The valence and conduction bands of Cs2BiAgCl6 are separated by about 2.77 eV.

For Ba2CoO2Ag2Se2, the bandgap is 1.49 eV.

It takes 3.4 eV to lift an electron across the bandgap of AgIO3.

CsAgCl2 is a wide-gap material. Its bandgap is 4.17 eV.

MgAgSb has a bandgap of 0.16 eV.

Consider Cu0.8Ag0.2In5S8, which has a bandgap of 1.34 eV.

The bandgap in EuAgSeF amounts to approximately 2.11 eV.

How wide is the bandgap in AgBiTe2? It's 0.3 eV.

AgGaSiSe4 is a semiconductor. Its bandgap is 2.63 eV.

It takes approximately 1.68 eV to lift an electron across the bandgap of AgCrO2.